Eg(Tl2InGaTe4) = 0.88 eV. Ga2SeTe2 is a semiconductor. Its gap is around 1.27 eV. FeGa2.466Al0.534 is characterized by a gap of about 0.35 eV. The valence and conduction bands of AgGaO2 (β) are separated by 2.18 eV. Ga0.8In1.2Se3 is known to have a gap of around 2.19 eV. For FeGa2.634Al0.366, the gap is about 0.4 eV. Ga4SnS7 is known to have a gap of around 3.1 eV. Cs2Ga2Se5 exhibits a gap of 2.08 eV. The accepted value for the gap of ZnGaTe2 is 1.2 eV. With a gap of about 2.2 eV, GaP0.8As0.2 is a semiconductor.